| Crystal | Energy gap (eV) |
|---|---|
| Zn3Ga2Te6 | 1.53 |
| Ga0.938In0.062As0.059Sb0.941 | 0.64 |